Band gap
- UAl3: 0 eV
- UAsTe: 0 eV
- UO2: 2.1 eV
- UPd2Ga: 0 eV
- Ru2UZn20: 0 eV
- UGe2: 0 eV
- UO3: 2.3 eV
- UPdSb: 0 eV
- UCoGa5: 0 eV
- UIr3B2: 0 eV